| Compound | Band gap (eV) |
|---|---|
| CaAl2S4 | 4.63 |
| ZnAl2S4 | 3.42 |
| Al3Nb | 0 |
| Ni3Al | 0 |
| CuAlGeSe4 | 2.25 |
| YbAlO3 | 5.0 |